Experimental results

- Eu2O3 (I213): unit cell (measured) a = 10.84 Å, 15.92 Å³ per atom